Band gap
- Ca3Ti2O7: 3.94 eV
- holmia (Ho2O3): 5.3 eV
- erbium manganite (ErMnO3): 1.6 eV
- barium metatantalate (BaTa2O6): 4.1 eV